Laboratory data

composition, source, resistivity [μΩ cm]
"AuAl2 (Fm-3m, 295 K)", experimental, 8
"ZrPtSi (Pnma, polycrystal, 300 K)", experimental, 354
"K0.95Ni1.86Se2 (I4/mmm, tetragonal ThCr2Si2-type, in the basal plane, 295 K)", experimental, 256
"PrAu2Si2 (I4/mmm, polycrystal, 300 K)", experimental, 140
"Gd (P63/mmc, polycrystal, 295 K)", experimental, 131
"CePtIn3.6Zn0.4 (Cmcm, doped, orthorhombic YNiAl4-type, along a, 270 K)", experimental, 58
"PtCoO2 (R-3m, delafossite 3R, in the basal plane, 295 K)", experimental, 1.8
"MnAlGe (P4/nmm, in the basal plane, 300 K)", experimental, 148
"PrOs4Sb12 (Im-3, 300 K)", experimental, 155
"ZrPtGe (Pnma, polycrystal, 300 K)", experimental, 431
"WTe2 (Pmn21, orthorhombic Td, in the basal plane, 290 K)", experimental, 570
"MoSi2 (I4/mmm, 300 K)", experimental, 18
"TiB2 (P6/mmm, polycrystal, 99% dense, 298 K)", experimental, 7.4
"Sb (R-3m, polycrystal, 273 K)", experimental, 39
"AlFe (Pm-3m, 295 K)", experimental, 57
"Pt3Te4 (R-3m, trigonal layered mitrofanovite, in the basal plane, 295 K)", experimental, 26